composition & method & value [muB per transition-metal atom] \\
\hline
Mn2AlB2 (Cmmm, powder, 2 K): Net saturation moment at 2 K, averaged over Mn and Fe atoms, with 70% of the Mn replaced by Fe & experiment & 0.7 \\